MgZn3Te4's band gap is 2.4 eV.

CsZnLaTe3 is known to have a band gap of around 2.12 eV.